- GaN (P63mc, film): Donor ionisation energy assigned to the N vacancy, i.e. its level's depth below the conduction-band minimum (positive = below the edge), +/-10 meV, not corrected for screening, at about 5e16 cm-3 irradiation-made donors: value (experimental) 64 meV
- SnO (P4/nmm, film): Apparent acceptor activation energy (level above the valence band top, positive into the gap) in SnO doped with 1.1e20 cm-3 Ga (about 0.38% of the Sn sites), from the temperature dependence of the Hall hole density. It is down from 43 meV at 7.0e19 cm-3 Ga and 74 meV undoped, probably as an impurity band forms: value (experimental) 14 meV
- CdTe (F-43m): Ionisation energy of the phosphorus acceptor in CdTe (level above the valence band maximum), about 40 meV, from temperature-dependent Hall data at doping of order 2e17 cm-3: value (experimental) 40 meV
- BaTiO3 (Pm-3m, powder): Binding energy of the spin-singlet (zero-moment) pairs formed by the electrons that Nb donates, in cubic BaTiO3 with 10% of Ti replaced by Nb; positive is the energy needed to split one pair into two spin-1/2 polarons: value (experimental) 105 meV
- Al2GaN3 (P63mc, film): Effective activation energy of the Si donor (depth below the conduction band, positive) in wurtzite Al0.7Ga0.3N with 2.6e19 cm-3 Si: value (experimental) 25 meV
- SnO (P4/nmm, film): Apparent acceptor activation energy (level above the valence band top, positive into the gap) in SnO doped with 7.0e19 cm-3 Ga (about 0.24% of the Sn sites), from the temperature dependence of the Hall hole density. The undoped film gave 74 meV: value (experimental) 43 meV
- Te (P3221): Binding energy of the shallow Sb acceptor in Sb-doped p-type tellurium (level above the valence-band top, positive = bound hole), at liquid-helium temperature in magnetic fields up to 90 kOe: value (experimental) 1.4 meV
- GaAs (P63mc, nanostructure): Total fall in the room-temperature photoluminescence energy of the bright conduction band to heavy-hole transition of a wurtzite GaAs nanowire, from greatest compression to greatest tension under uniaxial (not biaxial) stress along c; the strain range is stated as ±2% and was inferred from a k·p fit: value (experimental) 345 meV